Reported measurements

## NbI2O (C2)
Measured results
highest zone-centre phonon: 612 cm⁻¹

## Cs2TeCl6 (Fm-3m)
Measured results
highest zone-centre phonon: 289 cm⁻¹

## Er2Sn2O7 (Fd-3m)
Measured results
highest zone-centre phonon: 751 cm⁻¹

## Pt3Te4 (R-3m, film)
Measured results
highest zone-centre phonon: 187.2 cm⁻¹

## BiSbTeSe2 (R-3m, 5 K)
Measured results
highest zone-centre phonon: 186.6 cm⁻¹

## BiVO4 (C2/c, powder, monoclinic)
Measured results
highest zone-centre phonon: 825 cm⁻¹

## Eu2Ir2O7 (Fd-3m, a Raman-active T2g mode, at room temperature, by Raman scattering, on a polycrystal)
Measured results
highest zone-centre phonon: 678 cm⁻¹

## Ba2CuWO6 (I4/m, polycrystal, 295 K)
Measured results
highest zone-centre phonon: 836.5 cm⁻¹

## VPbO3 (P4mm)
Measured results
highest zone-centre phonon: 874 cm⁻¹

## Li2Mn(SO4)2 (P21/c, powder, 295 K)
Measured results
highest zone-centre phonon: 1171 cm⁻¹

## RbCoF3 (Pm-3m)
Measured results
highest zone-centre phonon: 372.6 cm⁻¹

## Si3P4 (P-43m, nanostructure)
Measured results
highest zone-centre phonon: 494 cm⁻¹

## Cs2NaYF6 (Fm-3m)
Measured results
highest zone-centre phonon: 468 cm⁻¹

## CuAlO2 (R-3m, powder, delafossite 3R, 300 K)
Measured results
highest zone-centre phonon: 773 cm⁻¹

## Li2RuO3 (P21/m, monoclinic dimerized honeycomb (valence bond crystal), 300 K)
Measured results
highest zone-centre phonon: 700 cm⁻¹

## Rb2WCl6 (Fm-3m, powder)
Measured results
highest zone-centre phonon: 348 cm⁻¹

## GdFeO3 (Pnma, powder, 80 K)
Measured results
highest zone-centre phonon: 640.5 cm⁻¹

## MoS2 (P63/mmc, few layer, 3 layers, layered trigonal-prismatic MoS2, 3 layers, 4 K)
Measured results
highest zone-centre phonon: 470.5 cm⁻¹

## TaAs2 (C2/m, by Raman scattering, on a single crystal)
Measured results
highest zone-centre phonon: 286 cm⁻¹

## InN (F-43m, film)
Measured results
highest zone-centre phonon: 457 cm⁻¹

## YVO4 (I41/a)
Measured results
highest zone-centre phonon: 829 cm⁻¹

## SiH0.8O0.1Cl0.1 (P-3m1)
Measured results
highest zone-centre phonon: 2126 cm⁻¹

## FeS2 (Pnnm)
Measured results
highest zone-centre phonon: 455 cm⁻¹

## BaO2 (I4/mmm, powder)
Measured results
highest zone-centre phonon: 843 cm⁻¹